For CsCe2CuSe4, the band gap is 1.55 eV. What is the band gap of Cs2FeP2Se6? It is around 2.02 eV. For Cs4HgSe4HO0.5, the band gap is 1.7 eV. The accepted value for the band gap of CsYbZnS3 is around 2.61 eV.